Consider Zn(IO3)2, which has a bandgap of 3.9 eV. ZnSnSb2 is characterized by a bandgap of around 0.4 eV. The bandgap in Zn2Mo3O8 amounts to 1.9 eV. Sr(ZnSb)2 is a narrow-gap material whose bandgap is 0.27 eV. How wide is the bandgap in Cs2ZnGe3Se8? It's 2.31 eV. ZnSnP14 possesses a bandgap of 1.6 eV.